What is the gap of Pd2HfAl? It has none, as it is a metal.

What is the gap of HfRe2? It has none, as it is a metal.

What is the gap of HfSe3? It is approximately 1.02 eV.

What is the gap of Hf5Re24? It has none, as it is a metal.

The gap of HfRh is 0 eV, as it is metallic.

HfSi2 has a gap of 0 eV. It is a metal.